For Hg₃TaF₆, the band gap is zero. Ta₂NiS₅ is a narrow-gap material whose band gap is 0.27 eV. The accepted value for the band gap of BaTa₂V₂O₁₁ is around 2.36 eV. What is the band gap of CoTa₂? It has none, as it is a metal. It takes 1.64 eV to lift an electron across the band gap of TaIrGe. PbTa₂V₂O₁₁ has a band gap of 2.24 eV.